Take the bandgap of Na3Sn2ClF6 to be 3.88 eV. It takes 2.5 eV to lift an electron across the bandgap of CsTl0.84Cl3.